Band-gap energy
- nickel monoxide (NiO): 3.85 eV
- Bi₂W₂O₉: 3.0 eV
- SrBi₂O₆: 1.93 eV
- cobalt(III) oxide: 1.8 eV
- ThSeO: 1.65 eV
- potassium bismuthate (KBiO₃): 2.04 eV
- monobasic potassium phosphate: 7.0 eV
- CsAl0.33W1.67O6: 3.5 eV
- cesium iodate (CsIO₃): 4.2 eV
- SrLa₄Ti₄O₁₅: 3.82 eV